Some typical values of the bandgap are 1.54 eV for Cd0.9482Zn0.0518Te, 8.0 eV for CdF2, 3.38 eV for Cs2CdGe3S8, 1.95 eV for CdIn2Se2S2, 2.5 eV for CdDy2S4, 1.2 eV for Cu2CdGeSe4, 3.76 eV for Li2CdSiS4, 3.35 eV for Cd2Ta2O7, 0.55 eV for Cd3P2 and 2.25 eV for EuCdGeSe4.